It takes around 0.26 eV to lift an electron across the band gap of MnO₂ (β).

For Sn0.97Ni0.03O2, E_g = 3.76 eV.

What is the band gap of Al₈Fe₄Np? It has none, as it is a metal.

The band gap of neptunium is 0 eV, as it is metallic.

NpRh₃ is metallic, so its band gap is 0 eV.

NpNiSi₂ is a metal, with no band gap.